KTaN2 possesses a gap of 2.5 eV. Bi2O2(OH)(NO3) is a wide-gap material with a gap of approximately 3.24 eV.